Measured properties

compound	band gap (measured) [eV]
Al0.396Ga0.604As (F-43m, photoluminescence, 300 K)	2.0
SnPb2Se3 (Fm-3m, infrared Landau-level magneto-spectroscopy, 2 K)	0.1
NaSbS2 (C2/c, nanostructure, optical transmission)	1.7
Zr0.8Ti0.2O2 (P42/nmc, tetragonal, photocurrent spectroscopy)	3.7
CdTeSb0.01 (F-43m, film, optical absorption)	1.6
Sr2InSbO6 (P21/c, powder, diffuse reflectance)	4.2
VMoO5 (P4/n, photoacoustic spectroscopy)	1.6
V2O5 (Pmmn, powder, diffuse reflectance)	2.1
AgAl0.97Ga0.03Te2 (I-42d, film, optical transmittance, 300 K)	2.2
In0.26Ga0.74N (F-43m, spectroscopic ellipsometry)	2.2
Al2GaN3 (P63mc, optical transmittance and reflectance)	4.9
ZnIn2S4 (P63mc, powder, diffuse reflectance)	2.5
Zn0.933Cu0.067O (P63mc, film, optical transmittance)	3.0
Cs2LiYCl6 (Fm-3m, estimate from optical spectroscopy)	7.5
SmNbO4 (C2/c, powder, monoclinic fergusonite, UV-vis diffuse reflectance)	5.0
RbCuZrSe3 (Cmcm, diffuse reflectance)	0.9